With a bandgap of around 3.49 eV, KB3P2S10 is a wide-gap material.

Titanium trisulphide (TiS3) and Li6PS5Cl have bandgaps of 1.07 and 3.88 eV, respectively.

SnP2S6 has a 2.3 eV bandgap.

Eg(lithium zinc thiophosphate) = 3.38 eV.

The bandgap of Na2CuSbS3 is about 1.8 eV.

AsSBr is a semiconductor. Its bandgap is 2.5 eV.

Consider BaCoSO, which has a bandgap of approximately 1.3 eV.

Consider BaCdGeS4, which has a bandgap of 2.58 eV.

The bandgap in EuZrS3 amounts to approximately 1.09 eV.